Values from experiment

[measured] C6H14N8NiO2 (P21/c, 100 K): unit cell = a = 5.438 Å, b = 6.677 Å, c = 15.437 Å
[measured] Cu3B4Pb2O11 (P2/c, 153 K): unit cell = 11.62 Å³ per atom
[measured] Mn0.91Fe0.09CoGe (P63/mmc, 295 K): unit cell = a = 4.095 Å, c = 5.296 Å
[measured] C11H10F3IN2O3S (P-1, 123 K): unit cell = a = 7.009 Å, b = 10.672 Å, c = 10.754 Å